What is the band gap of Si₆O₃H₆? It is around 2.6 eV. Eg(LiH₃(SeO₃)₂) = 4.9 eV. Mn₃As₂H₂₆S₈N₁₀ is a semiconductor with a band gap of 2.46 eV. NiOOH is a semiconductor with a band gap of 1.75 eV. It takes about 3.1 eV to lift an electron across the band gap of Ba1.764H2.529I. LaH₂ is a metal (Eg = 0 eV). Consider Cu₆Ge₆O₂₄H₁₂, which has a band gap of 3.76 eV. Going from C₈H₂₂N₂OBi₂I₈ to InOOH, the band gap rises from 1.91 eV to 3.7 eV. The conduction band of C₁₄H₈S₂ lies about 3.25 eV above its valence band.